AsP possesses a gap of 0.23 eV. Consider CaAs3, which has a gap of approximately 0.17 eV. RuAsS is known to have a gap of about 1.2 eV. With a gap of around 1.57 eV, Li0.2Na0.8AsSe2 is a semiconductor.